| Material | Band gap (eV) |
|---|---|
| WP | 0 |
| Sr2MgWO6 | 3.6 |
| Bi2Mo0.94W0.06O6 | 2.56 |
| CuWO4 | 2.3 |